LiLa3SnS7
Gap: 2.4 eV

In8S2.82Te12.18
Gap: 1.12 eV

GeS0.39Se0.61
Gap: 1.33 eV

Ag6PS5Cl
Gap: 2.01 eV

thallium antimony sulfide
Gap: 1.56 eV

Cu2BaSnSeS3
Gap: 1.8 eV